Manganese monotelluride (MnTe) has an energy gap of approximately 1.3 eV. Cu2.05Mn0.98Sn0.99Se4 is a semiconductor with an energy gap of around 1.21 eV. The valence and conduction bands of dimanganese trioxide (Mn₂O₃) are separated by about 0.45 eV. The energy gap of Ca0.95Mn0.05MoO4 is around 3.76 eV. For Mn₅Si₃, the energy gap is zero. The energy gap of barium manganese arsenide is 0.86 eV.